The band gap of VI3 is 0.7 eV.

SrIBr's band gap is approximately 5.7 eV.